Some typical values of the energy gap are 4.07 eV for NaLa(WO₄)₂, 3.24 eV for NaBiMoWO₈, 3.5 eV for CsTaWO₆ and 3.7 eV for LiLaMgWO₆.